compound	unit cell (experimental)
Rb2Ag2GeS4 (C2/c, 296 K)	26.06 Å³ per atom
Na2ZnSiO4 (Pc)	12.51 Å³ per atom
DyMg2 (P63/mmc, powder, 4 K)	a = 6.007 Å, c = 9.745 Å
Na3InP2O8 (P21/c, 293 K)	11.91 Å³ per atom
H9C4SNO4 (Pc, 133 K)	9.66 Å³ per atom
BiC2ON9H6S (P-1, 173 K)	11.63 Å³ per atom
AsSOF9 (Pnma)	a = 10.88 Å, b = 7.366 Å, c = 8.473 Å, 14.15 Å³ per atom
NdCuSe2 (P21/c)	21.81 Å³ per atom
HoHO (F-43m, powder)	a = 5.276 Å
Cu3As2O8 (P21/c)	11.89 Å³ per atom
Sr2P6Rh7 (P-421m)	a = 11.08 Å, c = 4.098 Å, 16.77 Å³ per atom
Sr2Co1.1Mo0.9O6 (I4/m)	a = 5.578 Å, c = 7.947 Å
Na2BiAu (Cmcm)	c = 5.849 Å
C2H9O7N5 (P-1, 173 K)	8.56 Å³ per atom
RbInI4 (R3c)	a = 24.526 Å, c = 9.786 Å, 47.20 Å³ per atom
Eu2Sn2O7 (Fd-3m)	a = 10.483 Å
Mg0.8Cu0.2Al2O4 (Fd-3m, cubic spinel, 300 K)	a = 8.083 Å
CeAgSb2 (P4/nmm)	a = 4.364 Å, c = 10.722 Å
Cu2Zn0.5Mg0.5SnS4 (I-4, film)	a = 5.473 Å, c = 10.967 Å
BaSnHg (P63/mmc)	a = 4.862 Å, c = 9.721 Å, 33.17 Å³ per atom
Y1.76Ca0.1Ho0.04Eu0.1O3 (Ia-3, doped, cubic bixbyite, 300 K)	a = 10.611 Å
C12H10FI3N2Pb (C2/c, 293 K)	17.17 Å³ per atom
NiO (R-3m, powder, 2 K)	a = 2.95 Å, c = 7.212 Å
GaCl3 (C2/m)	29.31 Å³ per atom
LaTe3 (Ama2)	a = 4.42 Å, b = 26.264 Å, c = 4.403 Å
DyHTe (P-6m2)	a = 3.998 Å
AgCrSe2 (R3m, powder, layered R3m, ordered Ag, hexagonal setting, 300 K)	a = 3.684 Å, c = 21.238 Å
TiPtGe (Pnma)	a = 6.371 Å, b = 3.857 Å, c = 7.537 Å
TaSe2 (P63/mmc, powder)	a = 3.437 Å, c = 12.8 Å
Fe3Se4 (C2/m)	b = 3.53 Å
C10H7F2MnO2 (P-1, 113 K)	10.77 Å³ per atom
CsCoF4 (I-4c2, powder)	a = 12.478 Å, c = 12.971 Å